GaS possesses a band gap of 2.5 eV.

Ba4Ga4SnSe12 is characterized by a band gap of approximately 2.16 eV.

E_g(Ba2YGaTe5) = 1.08 eV.

Ga0.2In0.8Sb is a narrow-gap material with a band gap of about 0.23 eV.

The band gap of UIrGa is 0 eV, as it is metallic.

It takes 3.26 eV to lift an electron across the band gap of Zn3GaInS6.